Some typical values of the band-gap energy are 0 eV for Ce3PtIn11 and 0 eV for CeRh2As2.